- NiI2 (R-3m): unit cell (measured) a = 3.93 Å, c = 19.81 Å
- C8H12N8O5 (P-1, 265 K): unit cell (measured) a = 8.2 Å, b = 8.38 Å, c = 9.8 Å
- H6CNClO (Pbcm, 100 K): unit cell (measured) a = 7.81 Å, b = 8.71 Å, c = 6.02 Å, 10.2 Å³ per atom
- MnSeO3 (Pnma): unit cell (measured) a = 6.09 Å, b = 7.87 Å, c = 5.14 Å, 12.3 Å³ per atom
- PbBi2Te4 (R-3m, powder): unit cell (measured) a = 4.44 Å, c = 41.73 Å
- Fe2.78GeTe2 (P63/mmc, 295 K): unit cell (measured) a = 3.96 Å, c = 16.39 Å
- Au0.698Pd0.318Sn0.984 (P63/mmc): unit cell (measured) a = 4.21 Å, c = 5.54 Å
- LuCo3B2 (P6/mmm): unit cell (measured) a = 4.96 Å, c = 3.04 Å, 10.8 Å³ per atom
- PH8IN4 (P4/nbm): unit cell (measured) a = 8.43 Å, c = 4.87 Å, 12.3 Å³ per atom
- Ti3Al0.6Ga0.4C2 (P63/mmc, hexagonal 312 MAX phase (Ti3AlC2 type)): unit cell (measured) a = 3.08 Å, c = 18.45 Å
- BaS3 (P21212): unit cell (measured) a = 8.32 Å, b = 9.64 Å, c = 4.82 Å, 24.2 Å³ per atom
- K4ZnP2 (R-3m): unit cell (measured) c = 26.1 Å
- Ti4.912Si2.912Al0.176 (P63/mcm): unit cell (measured) a = 7.45 Å, c = 5.15 Å
- SrSiN2 (P21/c, 150 K): unit cell (measured) a = 5.97 Å, b = 7.28 Å, c = 5.5 Å
- Nb2VSn (Pm-3n): unit cell (measured) a = 5.17 Å
- GdFe3(BO3)4 (P3121, trigonal low-temperature phase, 90 K): unit cell (measured) a = 9.53 Å, c = 7.55 Å
- HoCrO3 (Pnma, powder, 295 K): unit cell (measured) a = 5.53 Å, b = 7.55 Å, c = 5.25 Å
- Pr3TaO7 (Cmcm, powder, 295 K): unit cell (measured) a = 10.99 Å, b = 7.51 Å, c = 7.68 Å
- NaAlP2S6 (Fdd2): unit cell (measured) a = 8.04 Å, b = 10.95 Å, c = 20.88 Å
- Sn (Fd-3m): unit cell (measured) a = 6.49 Å, 34.2 Å³ per atom
- Cu1.02Pd0.98 (Pm-3m): unit cell (measured) a = 2.98 Å
- K2PdP2S6 (Pnma): unit cell (measured) a = 15.61 Å, b = 7.07 Å, c = 10.08 Å
- H6C3O (P3221, 173 K): unit cell (measured) a = 10.18 Å, c = 10.8 Å, 8.1 Å³ per atom
- Cr2Fe3As2C19O19 (P-1, 293 K): unit cell (measured) 16.2 Å³ per atom
- MoF5 (C2/m, 100 K): unit cell (measured) a = 9.47 Å, b = 14.12 Å, c = 5.09 Å
- Li3Ca0.268Sr0.732MnN3 (R-3, 295 K): unit cell (measured) a = 5.83 Å, c = 18.94 Å
- FeSi2 (Cmce): unit cell (measured) a = 9.86 Å, b = 7.79 Å, c = 7.83 Å, 12.5 Å³ per atom
- Mn2.94Sn0.06O4 (I41/amd, film): unit cell (measured) a = 5.78 Å, c = 9.41 Å
- Ba3Si5O13 (P21/c, powder): unit cell (measured) a = 20.21 Å, b = 4.71 Å, c = 13.86 Å
- KIO2F2 (Pca21): unit cell (measured) c = 8.45 Å
- NdAlSi (I41md, 100 K): unit cell (measured) a = 4.2 Å, c = 14.49 Å
- BaTeW2O9 (Pnma, 296 K): unit cell (measured) a = 13.98 Å, b = 5.58 Å, c = 9.87 Å, 14.8 Å³ per atom